Table 3. Forbidden gap of some solids
Material	$E_g$ (eV)
TlGaSn2Se6	1.86
NiGa2S4	1.5
Ga1.4In0.6O3	3.98
AgGaS2	2.7